Table 9. Band gap of some solids
Material	E_g (eV)
Cs4PbCl6	4.37
ZnHg3S2Cl4	2.65